The forbidden gap is 0.17 eV for cobalt diantimonide (CoSb₂), 0 eV for Ti₃Sb, 0.82 eV for trimagnesium diantimonide (Mg₃Sb₂), 2.23 eV for Sm₄GaSbS₉, 0 eV for EuRu₄Sb₁₂, 0.5 eV for GST-225 (Ge₂Sb₂Te₅), 0.28 eV for ErPdSb, 1.34 eV for Sb0.4Bi0.6SeI, 1.1 eV for sodium antimonide and 1.0 eV for K₂CsSb.